Experimental results

Measurements on RbMnF3 (Pm-3m) yield a bulk modulus of 67 GPa.
Measurements on Al4SiC4 (P63mc, powder, 295 K) yield a bulk modulus of 182 GPa.
By experiment, one obtains for Ge3N4 (Fd-3m) a bulk modulus of 322 GPa.
Measurements on BaSnO3 (Pm-3m, powder, cubic perovskite) yield a bulk modulus of 178 GPa.
Measurements on PbIn6Te10 (P3221, ceramic, alpha, trigonal filled beta-Mn type, 298 K) yield a bulk modulus of 16.9 GPa.
By experiment, one obtains for MgGeO3 (R-3) a bulk modulus of 180 GPa.
Measurements on CuCl (F-43m, powder) yield a bulk modulus of 38.1 GPa.
Measurements on SrO (Fm-3m) yield a bulk modulus of 88 GPa.
By experiment, one obtains for GeTe (R3m, ceramic, rhombohedral, 300 K) a bulk modulus of 38.7 GPa.
By experiment, one obtains for Lu (P63/mmc) a bulk modulus of 47.6 GPa.
By experiment, one obtains for Fe (Im-3m) a bulk modulus of 162 GPa.
Measurements on Zr (P63/mmc, 298 K) yield a bulk modulus of 93.1 GPa.
By experiment, one obtains for Fe2O3 (R-3c, corundum type, 300 K) a bulk modulus of 219 GPa.
Measurements on NaAgGa6Te10 (R32, 95% dense, 295 K) yield a bulk modulus of 21.8 GPa.
By experiment, one obtains for P2Pd3S8 (P-3m1, powder) a bulk modulus of 17 GPa.
Measurements on B3Os2 (P63/mmc) yield a bulk modulus of 396 GPa.
By experiment, one obtains for Fe4N (Pm-3m) a bulk modulus of 155 GPa.
By experiment, one obtains for NdMnAsO0.95F0.05 (P4/nmm, doped, tetragonal ZrCuSiAs type, 290 K) a bulk modulus of 74 GPa.
By experiment, one obtains for FeSe (Cmme, powder, 16 K) a bulk modulus of 30.7 GPa.
Measurements on V0.97Sb2 (I4/mcm) yield a bulk modulus of 85 GPa.
By experiment, one obtains for Ce (Fm-3m) a bulk modulus of 18.18 GPa.
Measurements on MoP (P-6m2, powder, WC-type hexagonal, 300 K) yield a bulk modulus of 213 GPa.
Measurements on FeSi (P213) yield a bulk modulus of 168.9 GPa.
Measurements on Ba3MoNbO8.5 (R-3m, powder, hybrid 9R perovskite-palmierite, 300 K) yield a bulk modulus of 50 GPa.
By experiment, one obtains for GdS (Fm-3m) a bulk modulus of 120 GPa.
By experiment, one obtains for Ca(MnSb)2 (P-3m1) a bulk modulus of 42 GPa.
Measurements on CdAl2Se4 (I-4, at room temperature, by high-pressure x-ray diffraction) yield a bulk modulus of 52.1 GPa.
Measurements on SrCl2 (Fm-3m, 195 K) yield a bulk modulus of 34.3 GPa.
By experiment, one obtains for Ta (Im-3m, polycrystal) a bulk modulus of 197.8 GPa.
By experiment, one obtains for Mg2Ge (Fm-3m) a bulk modulus of 54.6 GPa.
By experiment, one obtains for Nb3Al (Pm-3n, powder) a bulk modulus of 177 GPa.
Measurements on KNiF3 (Pm-3m) yield a bulk modulus of 85 GPa.